{"formula": "Li3PO4 (Pnma, powder)", "source": "experimental", "unit cell": "b = 6.12 Å"}
{"formula": "NdSn4Rh2 (Pnma)", "source": "experimental", "unit cell": "a = 18.535 Å, b = 4.463 Å, c = 7.299 Å, 21.56 Å³ per atom"}